{"formula": "Y2Pd2Pb (P4/mbm)", "source": "measured", "unit cell": "a = 7.726 Å, c = 3.678 Å, 21.95 Å³ per atom"}
{"formula": "CsSbClF3 (I-42m)", "source": "measured", "unit cell": "a = 9.94 Å, c = 11.61 Å, 23.90 Å³ per atom"}
{"formula": "Ti0.99Cu0.01O2 (I41/amd)", "source": "measured", "unit cell": "a = 3.789 Å, c = 9.545 Å"}
{"formula": "Rb2GeF6 (P63mc)", "source": "measured", "unit cell": "a = 5.94 Å, c = 9.63 Å, 16.35 Å³ per atom"}
{"formula": "Sn7Ir3 (Im-3m)", "source": "measured", "unit cell": "a = 9.353 Å, 20.45 Å³ per atom"}
{"formula": "Er2Zn17 (R-3m)", "source": "measured", "unit cell": "a = 8.947 Å, c = 13.12 Å, 15.95 Å³ per atom"}
{"formula": "Cs3Mo2I9 (P63/mmc)", "source": "measured", "unit cell": "a = 8.137 Å, c = 19.619 Å, 40.18 Å³ per atom"}
{"formula": "Co2FeSi (Fm-3m, powder)", "source": "measured", "unit cell": "a = 5.645 Å"}
{"formula": "Eu2CuO4 (I4/mmm, powder)", "source": "measured", "unit cell": "a = 3.901 Å, c = 11.903 Å"}
{"formula": "NbTe4 (P4/mcc)", "source": "measured", "unit cell": "a = 6.362 Å, c = 6.837 Å, 27.67 Å³ per atom"}
{"formula": "CdH4C6S2N4 (P21/m, 293 K)", "source": "measured", "unit cell": "14.26 Å³ per atom"}
{"formula": "YFe1.8Cu0.2Si2 (I4/mmm)", "source": "measured", "unit cell": "a = 3.924 Å, c = 9.94 Å"}
{"formula": "Na4SiS4 (P212121, powder, orthorhombic, subcell without superstructure)", "source": "measured", "unit cell": "b = 8.784 Å, c = 6.889 Å"}
{"formula": "Cs3V2I9 (P63/mmc, 296 K)", "source": "measured", "unit cell": "a = 8.103 Å, c = 20.193 Å"}
{"formula": "C2H6Cl5TaTe (Cmc21, 100 K)", "source": "measured", "unit cell": "a = 8.023 Å"}
{"formula": "Ir0.5Rh0.5 (Fm-3m)", "source": "measured", "unit cell": "a = 3.817 Å"}
{"formula": "PrCrGe3 (P63/mmc, 295 K)", "source": "measured", "unit cell": "a = 6.142 Å, c = 5.704 Å"}
{"formula": "Cu1.06Mn0.98As0.96 (Pnma, orthorhombic)", "source": "measured", "unit cell": "a = 6.606 Å, b = 3.861 Å, c = 7.316 Å"}
{"formula": "SmMgIn (P-62m)", "source": "measured", "unit cell": "a = 7.613 Å, c = 4.703 Å"}
{"formula": "Ba0.6Eu0.4ZrO3 (Imma, 300 K)", "source": "measured", "unit cell": "a = 5.891 Å, b = 8.315 Å, c = 5.909 Å"}
{"formula": "Cu3Sb0.92Sn0.08Se3.75S0.25 (I-42m, tetragonal permingeatite)", "source": "measured", "unit cell": "a = 5.636 Å, c = 11.219 Å"}
{"formula": "H5C5N4Cl (Cmce, 298 K)", "source": "measured", "unit cell": "a = 6.481 Å, b = 9.831 Å, c = 21.623 Å, 11.48 Å³ per atom"}
{"formula": "NaMnCrF6 (P321)", "source": "measured", "unit cell": "a = 8.993 Å, c = 5.003 Å, 12.98 Å³ per atom"}
{"formula": "C2H9N11O8 (C2/c, 85 K)", "source": "measured", "unit cell": "a = 11.682 Å, b = 8.145 Å, c = 13.002 Å"}
{"formula": "KAuI4 (P21/c)", "source": "measured", "unit cell": "a = 9.686 Å, b = 7.045 Å, c = 13.932 Å"}
{"formula": "Sm2Sn2O7 (Fd-3m, powder, cubic pyrochlore, 300 K)", "source": "measured", "unit cell": "a = 10.511 Å"}
{"formula": "Ba4GaN3O (Pbca, 293 K)", "source": "measured", "unit cell": "a = 7.813 Å, b = 25.645 Å, c = 7.916 Å, 22.03 Å³ per atom"}
{"formula": "YB2 (P6/mmm, polycrystal)", "source": "measured", "unit cell": "a = 3.304 Å, c = 3.843 Å"}
{"formula": "B8Ru11 (Pbam)", "source": "measured", "unit cell": "a = 11.342 Å, b = 11.609 Å, c = 2.836 Å, 9.83 Å³ per atom"}
{"formula": "La3GaCoS7 (P63, 173 K)", "source": "measured", "unit cell": "a = 10.169 Å, c = 6.008 Å, 22.42 Å³ per atom"}
{"formula": "Ti0.31Al0.60W0.09N (Fm-3m, NaCl structure (cubic))", "source": "measured", "unit cell": "a = 4.186 Å"}
{"formula": "Na3NbO4 (C2/m, 20 K)", "source": "measured", "unit cell": "12.16 Å³ per atom"}